Some typical values of the band gap are 0.4 eV for BiCuTeO, 1.75 eV for tricopper nitride, 0 eV for LaNi4Cu, 0.31 eV for Cu3SbSe4, 1.87 eV for CuGaS0.5Se1.5, 2.21 eV for CuAl0.5Ga0.5Se2, 2.0 eV for CuSe3Br, 1.7 eV for RbHfCuS3, 0 eV for UAgCu4 and 1.8 eV for Y0.667Cu3Ti4O12.